Table 5. Band gap of some solids
Material	$E_g$ (eV)
LaPdBi	0.05
BaLa2Ti3O10	3.33
La4InSbS9	2.07
La3Ni4Si4	0
LaMgNi4	0
Li2La2Ti3O10	3.64
La3Se4Cl	1.75
LiLa3GeS7	3.02
LiLa3SnS7	2.4
LaCuOTe	2.31